The band gap of YbPd is 0 eV, as it is metallic. Another example is ytterbium orthoaluminate (YbAlO₃), with a band gap of approximately 5.0 eV. With a band gap of around 2.34 eV, KYbSiS₄ is a semiconductor. How wide is the band gap in ytterbium orthoniobate (YbNbO₄)? It's about 4.9 eV. NaYbO₂ is known to have a band gap of 4.5 eV. Ytterbium(II) selenide (E_g = 1.35 eV) is a semiconductor. The band gap of YbGa₅Co is 0 eV, as it is metallic. Ytterbium manganite has a band gap of 1.35 eV. YbOs₄Sb₁₂ has no band gap: it is a metal. Take the band gap of ytterbium(III) oxide (Yb₂O₃) to be 4.9 eV.